According to lab measurements, LiGaSi2O6 (P21/c, 175 K) has a unit cell of 10.04 Å³ per atom.
According to lab measurements, AgBi(PSe3)2 (R-3, 298 K) has a unit cell of a = 6.652 Å, c = 39.615 Å.
According to lab measurements, Sr3CaIr2O9 (P21/c, 300 K) has a unit cell of 13.20 Å³ per atom.
In the laboratory, NiSbS (P213) shows a unit cell of a = 5.934 Å.
In the laboratory, BaTeO3 (P21/c, 293 K) shows a unit cell of a = 4.564 Å, b = 5.976 Å, c = 13.65 Å.
According to lab measurements, C2H16B9N (P21, 293 K) has a unit cell of 8.97 Å³ per atom.
According to lab measurements, Sr3Si2As4 (C2/c) has a unit cell of a = 9.205 Å, b = 16.83 Å, c = 7.376 Å.
In the laboratory, ThZn4 (I4/mmm) shows a unit cell of a = 4.26 Å, c = 10.4 Å, 18.87 Å³ per atom.
In the laboratory, NaB15 (Imma) shows a unit cell of a = 5.847 Å, b = 10.298 Å, c = 8.415 Å, 7.92 Å³ per atom.
According to lab measurements, C7H5BrO3 (P-1, 120 K) has a unit cell of a = 4.851 Å, b = 11.694 Å, c = 14.434 Å.
In the laboratory, ZnGa2O4 (Fd-3m, powder, cubic spinel) shows a unit cell of a = 8.335 Å.
According to lab measurements, K2UBr4O4 (P-1, 100 K) has a unit cell of 27.37 Å³ per atom.
According to lab measurements, GdNi2Cu3 (P6/mmm) has a unit cell of a = 4.969 Å, c = 4.014 Å.
According to lab measurements, LaFe0.375Mn0.625O3 (R-3c, rhombohedral perovskite, hexagonal setting, 300 K) has a unit cell of a = 5.519 Å, c = 13.36 Å.
According to lab measurements, Hf3Cu8 (Pnma) has a unit cell of a = 7.811 Å, b = 8.101 Å, c = 9.947 Å, 14.31 Å³ per atom.
According to lab measurements, CeCu2Ge2 (I4/mmm, powder) has a unit cell of a = 4.17 Å, c = 10.21 Å.
In the laboratory, Ce2CrN3 (Immm) shows a unit cell of a = 3.404 Å.
In the laboratory, Na2UW2O10 (P-1) shows a unit cell of 13.53 Å³ per atom.
According to lab measurements, Na2CaSiO4 (P213) has a unit cell of a = 7.48 Å, 13.08 Å³ per atom.
According to lab measurements, Na2CrF4 (P21/c) has a unit cell of b = 9.549 Å.
In the laboratory, Ca(CoO2)2 (Pnma, powder) shows a unit cell of a = 8.789 Å, b = 2.901 Å, c = 10.282 Å.
In the laboratory, C14H13N2S2 (P-1, 133 K) shows a unit cell of 10.55 Å³ per atom.
In the laboratory, H3CN2O (C2/c, 295 K) shows a unit cell of 8.65 Å³ per atom.
According to lab measurements, C32H22CuN8O4S4 (P1, 293 K) has a unit cell of a = 6.966 Å, b = 10.574 Å, c = 12.026 Å.
According to lab measurements, LaRhIn5 (P4/mmm) has a unit cell of c = 7.599 Å.
In the laboratory, LiGaS2 (Pna21) shows a unit cell of a = 6.519 Å, b = 7.872 Å, c = 6.238 Å, 20.01 Å³ per atom.
In the laboratory, P2H12C2N2O7 (P-1) shows a unit cell of 8.93 Å³ per atom.
According to lab measurements, FeSn (P6/mmm, powder) has a unit cell of a = 5.296 Å, c = 4.448 Å.
According to lab measurements, C4H2CuN2S2 (P42/mmc, 100 K) has a unit cell of a = 6.822 Å, c = 16.561 Å, 17.52 Å³ per atom.
In the laboratory, KAgSe (P4/nmm) shows a unit cell of a = 4.52 Å, c = 7.59 Å.
According to lab measurements, CoH4Cl2O2 (C2/m, 5 K) has a unit cell of 12.02 Å³ per atom.
In the laboratory, Sr2Si (Pnma) shows a unit cell of a = 8.13 Å, b = 5.16 Å, c = 9.54 Å, 33.35 Å³ per atom.